LaSi5 is a metallic conductor, and has no band gap. Take the band gap of Ce3Cl(SiS4)2 to be approximately 2.77 eV. K3Ta3Si2O13 has a band gap of 4.1 eV. For triboron silicide, Eg = 2.0 eV.